The energy gap is 3.09 eV for Ba₃Sc₂Cu₂Se₂O₅, 2.1 eV for Cu₂O, 2.75 eV for Cu₃TaS₄, 1.2 eV for Cu₂S (chalcocite), 1.65 eV for Cu₃HoS₃, 3.4 eV for CuCl, 0 eV for CuRh₂Se₄, 1.4 eV for KZrCuS₃, 1.62 eV for Cu₃TbS₃ and 1.8 eV for Na₂CuSbS₃.